Y₃Co is a metal, with no bandgap.

YCo₉Si₄ is metallic, so its bandgap is 0 eV.